Band gap
- Ru2Ge3 (high-temperature): 0.34 eV
- YB2Ru3: 0 eV
- elemental ruthenium: 0 eV
- ruthenium tetraphosphide: 0.38 eV
- EuRu4Sb12: 0 eV
- ruthenium diselenide: 0.9 eV
- CeRuSi: 0 eV
- TiSiRu2: 0.24 eV
- Nb2Ru3: 0 eV
- RuS1.92: 1.29 eV